Band gap
- ZrSe2: 1.2 eV
- TlErP2Se6: 2.13 eV
- K3Rb3Zn4Sn3Se13: 2.6 eV
- CdLa2O2Se2: 3.3 eV
- Cu3SbSe3: 0.95 eV
- CdTl2SnSe4: 1.39 eV